Reported measurements

When CuAsPbS3 (Pmn21) is measured, the unit cell is c = 8.737 Å.

When H4PbC2O6 (Pnma, 296 K) is measured, the unit cell is a = 9.053 Å, b = 7.834 Å, c = 8.036 Å, 10.96 Å³ per atom.

Researchers measured Au0.81Nb0.19 (Fm-3m) and found that its unit cell is a = 4.077 Å.

When NpH5CNF5 (C2/c, 193 K) is measured, the unit cell is 9.48 Å³ per atom.

Researchers measured C18H12CuS12 (P-1, 293 K) and found that its unit cell is 12.90 Å³ per atom.

Researchers measured H7C6NO2 (P21/c, 298 K) and found that its unit cell is 9.08 Å³ per atom.

When HoN (Fm-3m, powder) is measured, the unit cell is a = 4.87 Å.

When LiH2BrO (Cmcm, powder) is measured, the unit cell is a = 8.062 Å, b = 7.994 Å, c = 7.946 Å.

Researchers measured SrUSe2O8 (P-1) and found that its unit cell is 16.19 Å³ per atom.

When Co0.5Ni0.5Cr2O4 (Fd-3m, cubic spinel, 300 K) is measured, the unit cell is a = 8.325 Å.

When Ag2HgS2 (P21/c) is measured, the unit cell is 20.34 Å³ per atom.

When LiScMo3O8 (P3m1, powder, hexagonal layered Mo3O8 type) is measured, the unit cell is a = 5.724 Å, c = 4.943 Å.

When ZrC3H8SCl6 (P21/c, 100 K) is measured, the unit cell is 16.47 Å³ per atom.

When PrZnPb (P63/mmc, powder) is measured, the unit cell is a = 4.616 Å, c = 16.531 Å.

Researchers measured Er2CrS4 (Pca21, 293 K) and found that its unit cell is a = 12.494 Å, b = 7.488 Å, c = 12.463 Å, 20.82 Å³ per atom.

Researchers measured C12H8MnN10 (P-1, 293 K) and found that its unit cell is 12.55 Å³ per atom.